Tellurium(IV) oxide (TeO2) is a wide-gap material with a forbidden gap of about 3.8 eV.

$E_g$(PbTe0.45Se0.35S0.2) = 0.34 eV.

Take the forbidden gap of Cd0.95Be0.05Te to be 1.64 eV.

Tin monotelluride (SnTe) ($E_g$ = 0.18 eV) is a narrow-gap material.

Cu0.68Ag0.3InTe2 exhibits a forbidden gap of around 0.9 eV.

Tl5Te3 is metallic, so its forbidden gap is 0 eV.